| Crystal | Band-gap energy (eV) |
|---|---|
| STO (SrTiO₃) | 3.2 |
| Ba0.6Sr0.4TiO3 | 3.1 |
| ferrous orthotitanate | 2.12 |
| cadmium metatitanate (CdTiO₃) | 2.8 |
| Cu₃TiO₄ | 2.15 |
| titanium oxybromide (TiOBr) | 1.65 |
| trititanium tetranitride (Ti₃N₄) | 0.93 |
| titanium trisulphide | 1.07 |
| NiTi | 0 |
| Ti₂InN | 0 |